Task: give the experimental result for Ti0.75Hf0.25 (P63/mmc).
Answer: unit cell a = 3.03 Å, c = 4.78 Å

Task: give the experimental result for CdAg4Ge2S7 (Cc).
Answer: unit cell a = 17.44 Å, b = 6.83 Å, c = 10.54 Å

Task: give the experimental result for BaAg2SiS4 (I-42m, 277 K).
Answer: unit cell a = 6.76 Å

Q: What unit cell has been measured for Ba3Al2Si3O12 (Ia-3d)?
A: a = 12.33 Å, 11.7 Å³ per atom.

Task: give the experimental result for Li2SO4 (P21/c).
Answer: unit cell c = 8.24 Å

Q: What unit cell has been measured for Cs3Ti2I9 (P63/mmc, 296 K)?
A: a = 8.15 Å, c = 20.25 Å.

Task: give the experimental result for PrAgAs2 (Pnma, powder).
Answer: unit cell a = 21.07 Å

Task: give the experimental result for BaZnSiO4 (P63, powder).
Answer: unit cell a = 9.1 Å, c = 8.73 Å